The valence and conduction bands of Cu₂ZnGeSe₄ are separated by around 1.63 eV.

The conduction band of Zn0.1Cd0.9Te0.1S0.9 lies 2.16 eV above its valence band.